Table 7. Band gap of some solids
Material	Eg (eV)
Ga0.2In1.8Se3	1.98
Hf3SeS5	1.73
copper selenophosphate (Cu3PSe4)	1.35
Cd0.37Zn0.63Se	2.23
CuInSnSe4	0.71
Ga0.8In1.2Se3	2.19
copper aluminium diselenide	2.67
LaS0.513Se0.487F	2.35
ZnSe0.91Te0.09	2.42
La3LuSe6	1.26